Neodymium stannate is a wide-gap material. Its bandgap is 3.5 eV. For CsSnCl1.5Br1.5, Eg = 2.26 eV. SnS1.62Se0.38 has a wider bandgap (1.79 eV) than Sn4Se3S (0.94 eV). It takes around 1.87 eV to lift an electron across the bandgap of SnS1.7Se0.3. The valence and conduction bands of BaZnSnSe4 are separated by 1.88 eV. Li2CoSnS4 is a semiconductor. Its bandgap is 2.42 eV. For Cs2SnGeBr6, Eg = 1.9 eV. What is the bandgap of Sn2SbS2I3? It is approximately 1.5 eV. Tin(IV) selenide has a 1.0 eV bandgap.